{"formula": "YSnPd2 (Fm-3m, polycrystal): Relative rate at which the superconducting transition temperature of YPd2Sn falls under hydrostatic pressure, -dlnTc/dP (a positive number means Tc decreases as pressure rises); linear fit from 0 to about 20 kbar, uncertainty 0.43e-6 per bar, with Tc = 4.92 K at ambient pressure (dTc/dP = -0.226 K/GPa)", "source": "measured", "value [1e-6 1/bar]": 4.61}
{"formula": "Sn (I41/amd, film, 1 K): Relative shift with hydrostatic pressure, d ln(ω)/dP, of the singularity at 10.6 meV in the phonon spectrum of β-Sn, between 0 and about 10 kbar at 1 K (positive means stiffening on compression; uncertainty about 12%)", "source": "measured", "value [1e-6 1/bar]": 4}